Bi₃O₄Cl possesses a forbidden gap of around 2.8 eV.

The forbidden gap in Cs₂BiAgCl₆ amounts to approximately 2.77 eV.

Bi₂Pt is a metal, with no forbidden gap.

Consider Mn(BiTe₂)₂, which has a forbidden gap of 0.17 eV.